Experimental results

When CdCr2Se4 (Fd-3m, from 0.35 to 5 K, from the magnons' heat capacity, on a polycrystal) is measured, the spin stiffness is 33.5 meV Å².